C7H8N2O2 is characterized by a band gap of approximately 2.49 eV. YFe2SiC is a metal (Eg = 0 eV). The conduction band of C8H22N2OBi2I8 lies approximately 1.91 eV above its valence band. For LuNiBC, the band gap is zero.